| Material | Band gap (eV) |
|---|---|
| In3GaAs4 | 0.57 |
| In2O3 | 2.8 |
| AgIn5Se8 | 1.1 |
| Ba5In4Te4S7 | 2.13 |